{"formula": "Ba0.92Ni4Sb6.7Sn5.3 (Im-3, 99% dense, 295 K)", "source": "experimental", "mean speed of sound [km/s]": 2.7}
{"formula": "Cu12Sb4S13 (I-43m)", "source": "experimental", "mean speed of sound [km/s]": 1.8}
{"formula": "Ba0.42Ni4Sb8.2Sn3.8 (Im-3, 98% dense, 295 K)", "source": "experimental", "mean speed of sound [km/s]": 2.6}
{"formula": "Ga6Te10Pb (P3121, polycrystal, 98% dense, 298 K)", "source": "experimental", "mean speed of sound [km/s]": 1.8}
{"formula": "FeSi2 (Cmce)", "source": "experimental", "mean speed of sound [km/s]": 5.7}
{"formula": "CuCdInSe3 (F-43m, 295 K)", "source": "experimental", "mean speed of sound [km/s]": 2.1}